| Crystal | Energy gap (eV) |
|---|---|
| ZnHg3S2Cl4 | 2.65 |
| CsCdCl3 | 4.75 |
| CsPb2Cl1.77Br3.23 | 3.91 |
| Cs2AgTlCl6 | 1.96 |
| Cs2SnCl2.97Br3.03 | 3.59 |
| CsSnCl2.7Br0.3 | 2.71 |
| CsSnBr2.01Cl0.99 | 2.1 |
| Cd4P2Cl3 | 2.21 |
| Re6Se8Cl2 | 1.58 |
| KClO4 | 6.0 |